The band gap is 0 eV for RhBe₂, 1.53 eV for Cd0.99Be0.01Te, 0 eV for BeAu and 0 eV for ZrBe₁₃.